Measurements on SrCO3 (Pnma, by nuclear magnetic resonance, on a powder, for Sr) yield a field gradient asymmetry of 0.16.
Measurements on Al4Bi2O9 (Pbam, at 77 K, by ²⁰⁹Bi nuclear quadrupole resonance, on small single crystals, for Bi) yield a field gradient asymmetry of 0.186.
By experiment, one obtains for V2O5 (Pmmn, by nuclear magnetic resonance, on a single crystal, for V) a field gradient asymmetry of 0.04.
By experiment, one obtains for TaP (I41md, at 4.2 K, by nuclear quadrupole resonance, on a powder, for Ta) a field gradient asymmetry of 0.423.